Table 9. Band gap of some solids
Material	$E_g$ (eV)
Sb1.97Cr0.03Te3	0.17
Rb4CuSb2Cl12	0.9
Gd4GaSbS9	2.41
Tb4GaSbS9	2.44
Ba2GdSbO6	4.46
Zr5Sb3	0
chromium antimony trisulfide	0.9
KHgSbSe3	1.85
Sb2Os	0.2
aluminum antimonide (AlSb)	1.6